Another example is NdVO₄ (zircon), with a gap of 3.72 eV.

What is the gap of neodymium monoselenide (NdSe)? It has none, as it is a metal.

Consider CsNdNb₂O₇, which has a gap of 3.64 eV.

Neodymium monoxide (NdO) has no gap: it is a metal.

NdHfO₂N exhibits a gap of 3.4 eV.

B₄NdRh₄ is a metallic conductor, and has no gap.